Measured properties

Q: What smallest direct gap has been measured for BeTe (F-43m, film, 300 K)?
A: 4.1 eV.

Task: give the experimental result for HfO2 (P21/c, powder, monoclinic, diffuse reflectance, 300 K).
Answer: smallest direct gap 5.6 eV

Task: give the experimental result for Ge0.9Sn0.1 (Fd-3m, 59 nm, photovoltage spectroscopy, 82 K).
Answer: smallest direct gap 0.5 eV

Task: give the experimental result for GaS (P63/mmc, powder, diffuse reflectance).
Answer: smallest direct gap 2.8 eV

Q: What smallest direct gap has been measured for B6As (R-3m, film, room-temperature spectroscopic ellipsometry)?
A: 3.5 eV.

Q: What smallest direct gap has been measured for InS (Pnnm, electroreflectance, 290 K)?
A: 2.5 eV.

Task: give the experimental result for GaS (P63/mmc, modulated reflectance at room temperature).
Answer: smallest direct gap 2.9 eV

Task: give the experimental result for EuPrCuSe3 (Pnma, diffuse reflectance).
Answer: smallest direct gap 2.0 eV

Task: give the experimental result for Ta0.5Hf0.5N0.5O1.5 (P21/c, diffuse reflectance).
Answer: smallest direct gap 2.7 eV

Task: give the experimental result for GeS (Pnma, photoreflectance, 295 K).
Answer: smallest direct gap 1.6 eV

Task: give the experimental result for Cu3N (Pm-3m, film, cubic anti-ReO3, FTIR transmission and reflection, 300 K).
Answer: smallest direct gap 1.7 eV

Q: What smallest direct gap has been measured for CuBi(WO4)2 (P1, powder, UV-visible absorption)?
A: 1.9 eV.

Task: give the experimental result for MgSiN2 (Pna21, film, optical transmittance).
Answer: smallest direct gap 6.3 eV

Task: give the experimental result for Sn0.94Sb0.06S2 (P-3m1, film, optical study).
Answer: smallest direct gap 2.5 eV

Q: What smallest direct gap has been measured for CdO (Fm-3m, film, room-temperature transmission)?
A: 2.3 eV.

Q: What smallest direct gap has been measured for SnS (Pnma, orthorhombic puckered-layer (Pmcn), polarized reflection/transmission, 300 K)?
A: 1.3 eV.

Q: What smallest direct gap has been measured for KV3O8 (P21/m, powder, diffuse reflectance)?
A: 2.2 eV.